- Pd (Fm-3m, polycrystal): relative change of a wire's resistivity per atmosphere of hydrostatic pressure (negative means that it falls), at low pressure and near room temperature, corrected for the change of dimensions: value (measured) -2.46 × 10⁻⁶ per atm
- Al (Fm-3m, polycrystal, 273 K): relative decrease of a wire's resistivity per atmosphere of hydrostatic pressure (positive means that it falls), at low pressure and 0 °C, corrected for the change of dimensions: value (measured) 4.3 × 10⁻⁶ per atm